In the laboratory, H12C5NCl (P21/c, 173 K) shows a unit cell of 9.21 Å³ per atom.
In the laboratory, CePdGa6 (P4/mmm, layered tetragonal) shows a unit cell of a = 4.345 Å, c = 7.917 Å.
In the laboratory, V0.76Al0.24 (Im-3m) shows a unit cell of a = 3.06 Å.
In the laboratory, Pb3V2O8 (C2) shows a unit cell of b = 6.191 Å.
According to lab measurements, C7H4S3 (P21/c, 298 K) has a unit cell of 13.42 Å³ per atom.
According to lab measurements, Ni0.81Fe0.19O (Fm-3m, rock salt (NiO type)) has a unit cell of a = 4.179 Å.
According to lab measurements, Cs2NpBr6 (Fm-3m) has a unit cell of a = 11.082 Å.
In the laboratory, V0.196Pt0.804 (Fm-3m) shows a unit cell of a = 3.887 Å.